Cd₄GeS₆ exhibits a band gap of approximately 2.52 eV.

The band gap is 1.8 eV in CdEr₂S₄, against 1.74 eV in Cd₂P₃I.

Another example is CdTiO₃, with a band gap of 2.8 eV.

With a band gap of 2.41 eV, Cd₂Hg₂Br₂S₂ is a semiconductor.

BaCd₂P₂ is a semiconductor with a band gap of 1.46 eV.